formula, source, unit cell
"SnO2 (P42/mnm, nanostructure)", experimental, "a = 4.75 Å, c = 3.184 Å"
"ErSi2Ni2 (I4/mmm, 295 K)", experimental, "a = 3.943 Å, c = 9.543 Å, 14.84 Å³ per atom"
"LaMnO3 (Pnma, powder, orthorhombic perovskite, b, setting)", experimental, b = 5.744 Å
Sr3Ir2O7 (Ccce), experimental, a = 5.522 Å
Ba3NaRuO6 (R-3c), experimental, "a = 10.107 Å, c = 11.872 Å, 15.91 Å³ per atom"
"Mo3Si (Pm-3n, polycrystal)", experimental, a = 4.893 Å
"NiO (R-3m, powder, trigonally distorted rock salt, hexagonal setting)", experimental, "a = 2.956 Å, c = 7.228 Å"
K3CeP2S8 (P21/c), experimental, 26.32 Å³ per atom